manganese(II) pyrovanadate (Mn2V2O7)
Band gap: 1.75 eV

Ti0.9375V0.0625O2
Band gap: 2.91 eV